La₂CoIrO₆ has a gap of approximately 0.26 eV. The gap of MnFeCoGe is 0 eV, as it is metallic. ZrCo₂Zn₂₀ is a metal (E_g = 0 eV). The accepted value for the gap of BaZn(TeO₃)Cl₂ is approximately 4.48 eV. Take the gap of PbCl₂ to be 4.88 eV. TlCl has a gap of approximately 3.2 eV. The accepted value for the gap of Cs2SnCl2.68Br3.32 is approximately 3.55 eV. AgCl is a wide-gap material whose gap is about 3.2 eV. The gap in SrBiClO₂ amounts to 3.5 eV. E_g(Cs₂In₂Cl₆) = 3.0 eV.